Hg3Te2UCl6 has a 2.6 eV band gap.

Hg2Cl2 is a wide-gap material whose band gap is around 3.5 eV.

Hg3TaF6 is a metallic conductor, and has no band gap.

Hg3Bi2S2Cl8 (Eg = 3.26 eV) is a wide-gap material.

Eg(Hg3AsSe4I) = 2.13 eV.

YHg3 has no band gap: it is a metal.